Experimental results

formula	unit cell (experimental)
CaH2O2 (P-3m1)	a = 3.59 Å, c = 4.91 Å, 11.0 Å³ per atom
Sn (Fd-3m, 90 K)	a = 6.48 Å
Ca0.996Eu0.004AlSiN3 (Cmc21)	a = 9.78 Å, b = 5.64 Å, c = 5.05 Å
FeI2 (P-3m1, powder, trigonal layered CdI2-type, 300 K)	a = 4.05 Å, c = 6.75 Å
Co1.25FeTi0.75Al (Fm-3m)	a = 5.82 Å
LiNbO3 (R3c, 293 K)	a = 5.15 Å, c = 13.86 Å, 10.6 Å³ per atom
LiHgPO4 (P-421m, 293 K)	a = 4.59 Å, c = 8.05 Å, 12.1 Å³ per atom
Al2.776Ni5.149Hf0.072 (Cmmm)	a = 6.73 Å, b = 7.47 Å
AlAsO4 (P3121, 293 K)	a = 5.03 Å, c = 11.21 Å, 13.6 Å³ per atom
NdRhO3 (Pnma, powder)	a = 5.76 Å, b = 7.77 Å, c = 5.38 Å
Ti2AlC (P63/mmc, powder)	a = 3.06 Å, c = 13.64 Å
Bi2V0.9Ge0.1O5.45 (C2, monoclinic alpha phase, 298 K)	b = 15.32 Å, c = 16.58 Å
FeSe (P4/nmm, powder, 295 K)	a = 3.78 Å, c = 5.53 Å
MgZnY0.06Fe3.94O8 (Fd-3m)	a = 8.44 Å
C8H8Cu2F6N4Nb (Immm, 296 K)	a = 6.61 Å, b = 7.03 Å, c = 13.4 Å, 10.7 Å³ per atom
C10H6Br2Cl4CuN2 (C2/c, 170 K)	a = 8.17 Å, b = 12.71 Å, c = 14.59 Å
H15RhBr3N5 (Pnma)	a = 13.8 Å, b = 10.83 Å, c = 6.97 Å, 10.9 Å³ per atom
CsB7H2O12 (C2/c, 296 K)	11.7 Å³ per atom
NaGaTe2 (I4/mcm)	a = 8.22 Å
CeZnB5O10 (P21/c)	9.3 Å³ per atom
C9H5S (P21/c, 120 K)	10.5 Å³ per atom
Ca4Fe2Mn0.5Ti0.5O9 (Cmcm, layered brownmillerite, average structure, Amma setting, 298 K)	a = 5.35 Å, b = 26.67 Å, c = 5.49 Å
Al0.65Sc0.35N (P63mc)	a = 3.3 Å, c = 5 Å
YbIn2Ni (Cmcm)	a = 4.31 Å, b = 10.33 Å, c = 7.58 Å, 21.1 Å³ per atom